Values from experiment

## SrTiO3 (Pm-3m, roughly, a density-of-states mass, at light doping, below 9 K, from the electronic specific heat, on Nb-doped single crystals)
Experimental results
electron mass: 1.8 mₑ